For DyNiSb, the band gap is 0.13 eV.

EuNi2P4 has no band gap: it is a metal.

BiNiO3 is characterized by a band gap of around 1.1 eV.

Ni3Al has a band gap of 0 eV. It is a metal.

Mo2NiB2 is a metallic conductor, and has no band gap.

The band gap in NiMoO4 (C2/m) amounts to 2.2 eV.

Ni(CN)2 has a band gap of around 2.0 eV.

For LuNi4P2, the band gap is zero.

LaNi2 is metallic, so its band gap is 0 eV.

The band gap of NiB is 0 eV, as it is metallic.